Laboratory data

ThC (Fm-3m, in a medium that was not quite hydrostatic, at 300 K, by x-ray diffraction under pressure, on a powder of about ThC₀.₉₅) was studied experimentally, and its pressure derivative of the bulk modulus equals 4.6.